BaScCuS3 has a band gap of around 2.06 eV.

For ScAlAu2, the band gap is zero.

With a band gap of approximately 4.52 eV, scandium(III) iodate is a wide-gap material.

The band gap of ScPdSi is 0 eV, as it is metallic.

It takes about 1.82 eV to lift an electron across the band gap of Co(SbO3)2.

With a band gap of 1.6 eV, Sn2SbS1.8Se0.2I3 is a semiconductor.